Measured properties

composition & method & unit cell \\
\hline
Ba3P2O8 (R-3m) & experiment & a = 5.604 Å, c = 21 Å, 14.64 Å³ per atom \\
EuAgMg (Pnma) & experiment & a = 7.774 Å, b = 4.63 Å, c = 8.988 Å \\
ScRuGa (P63/mmc) & experiment & a = 5.222 Å \\
Ce3Bi4Pt3 (I-43d, cubic Y3Sb4Au3 type) & experiment & a = 10.051 Å \\
K3BP2 (C2/c) & experiment & a = 9.362 Å, b = 8.894 Å, c = 9.013 Å \\
C5H4BF2N2 (C2/m, 100 K) & experiment & 9.80 Å³ per atom \\
Ni44Fe6Mn32Al18 (Pm-3m, B2 austenite, 300 K) & experiment & a = 2.919 Å \\
H14C6O (C2/m, 123 K) & experiment & 8.32 Å³ per atom \\
Co0.75Mn0.25Cr2O4 (Fd-3m, 295 K) & experiment & a = 8.348 Å \\
CoTa2O6 (P42/mnm, powder) & experiment & a = 4.736 Å, c = 9.173 Å \\
C6H3O6N5 (Pca21, 93 K) & experiment & a = 13.344 Å, b = 7.01 Å, c = 9.363 Å, 10.95 Å³ per atom \\
LiFeSi2O6 (C2/c, 298 K) & experiment & 10.42 Å³ per atom \\
CeCoSi3 (I4mm) & experiment & a = 4.135 Å, c = 9.567 Å \\
Al0.342Ga0.658As (F-43m, 293 K) & experiment & a = 5.656 Å \\
NaAgN2O4 (Fdd2) & experiment & a = 7.913 Å, b = 10.857 Å, c = 10.721 Å, 14.39 Å³ per atom \\
ScVSe2O8 (P21/c, 298 K) & experiment & 14.49 Å³ per atom \\